For SrNi₂As₂, the band gap is zero.

What is the band gap of SrFe₄As₁₂? It has none, as it is a metal.

The band gap in SrB₄O₇ amounts to 10.33 eV.

Sr₂ZnGe₂O₇ exhibits a band gap of 4.31 eV.